Gap
- KAgPSe3: 2.39 eV
- titanium diselenide (TiSe2): 0.08 eV